As measured, C6H7O2N3 (P21/c, 293 K) is found to have a unit cell of 9.10 Å³ per atom.

LuMnO3 (P63cm) was studied experimentally, and its unit cell equals a = 6.046 Å, c = 11.407 Å, 12.04 Å³ per atom.